Reported measurements

composition	unit cell (measured)
FeSb(OF)2 (C2/c, 293 K)	a = 11.913 Å, b = 4.96 Å, c = 5.5 Å
ZnO (P63mc)	a = 3.252 Å, c = 5.203 Å
H16C4S4I5N8Cl (P21/c, 130 K)	16.13 Å³ per atom
CrVMoO7 (P-1, 153 K)	a = 5.527 Å, b = 6.582 Å, c = 7.865 Å
Mn3ZnH6O10 (R-3)	a = 7.533 Å, c = 20.794 Å, 8.52 Å³ per atom
Sr2MnH6O6 (P21/c, 298 K)	9.65 Å³ per atom
B10H13Cl (P21/c, 143 K)	9.89 Å³ per atom
GaH9C3POCl3 (Cc)	13.82 Å³ per atom
Al2NiO4 (Fd-3m, powder)	a = 8.045 Å
Ca2NiWO6 (P21/c, powder)	b = 5.537 Å
C7H6BFO2 (P-1, 100 K)	9.85 Å³ per atom
Fe3PO7 (R3m, powder, 295 K)	a = 8.004 Å, c = 6.86 Å
Nd3Sb4Pt7 (C2/m)	20.31 Å³ per atom
ScAl3C3 (P63mc, hexagonal ScAl3C3 type)	a = 3.355 Å, c = 16.776 Å
CdTe (F-43m, zinc blende)	a = 6.486 Å
Na4NiTeO6 (P-1, 293 K)	a = 5.405 Å, b = 5.668 Å, c = 9.565 Å
CeCuGe (P63/mmc, polycrystal)	a = 4.311 Å, c = 7.933 Å
TeO2 (P212121)	a = 4.351 Å, b = 4.898 Å, c = 8.576 Å, 15.23 Å³ per atom
VH18CS2N3O14 (P31m, 295 K)	a = 11.812 Å, c = 9.031 Å, 9.33 Å³ per atom
MoTe2 (Pmn21, orthorhombic Td)	a = 3.468 Å, b = 6.31 Å, c = 13.861 Å
YbFeO3 (Pnma, powder)	a = 5.557 Å, b = 7.57 Å, c = 5.231 Å
PrNi2B2C (I4/mmm, polycrystal, 295 K)	a = 3.707 Å
Ga0.9866Ta0.2934Nb0.7Cr0.02O4 (P2/c)	a = 4.597 Å, b = 5.569 Å, c = 4.956 Å
Cs2CdCl4 (I4/mmm)	a = 5.26 Å, c = 16.88 Å, 33.36 Å³ per atom